compound	unit cell (experimental)
C7H5N (P21/c, 296 K)	9.5 Å³ per atom